Table 4. Band gap of some solids
Material	$E_g$ (eV)
InBO₃	5.3
B₆Th	0
Zn₄B₆O₁₃	5.8
LuRh₄B₄	0